Experimental results

Measurements on Na2AuSb (Cmcm) yield a unit cell of a = 9.279 Å.
By experiment, one obtains for (C8H17NH3)2PbI4 (Pbca, orthorhombic layered perovskite, Pcab setting) a unit cell of a = 8.691 Å, b = 8.953 Å, c = 37.536 Å.
By experiment, one obtains for CdP2H12C4S4O4 (Pccn, 295 K) a unit cell of a = 9.282 Å, b = 17.837 Å, c = 8.488 Å, 13.01 Å³ per atom.
By experiment, one obtains for Y6WO12 (R-3) a unit cell of a = 9.751 Å, c = 9.309 Å, 13.45 Å³ per atom.
Measurements on MnSb (P63/mmc) yield a unit cell of a = 4.13 Å, c = 5.8 Å, 21.42 Å³ per atom.
Measurements on Mn3Nb2ZnO9 (P3c1) yield a unit cell of a = 5.291 Å, c = 14.342 Å, 11.59 Å³ per atom.
By experiment, one obtains for CeAl8Co2 (Pbam, 293 K) a unit cell of a = 12.472 Å, b = 14.387 Å, c = 4.022 Å, 16.40 Å³ per atom.
By experiment, one obtains for BaC6O6N2H2 (C2/c, 293 K) a unit cell of 12.88 Å³ per atom.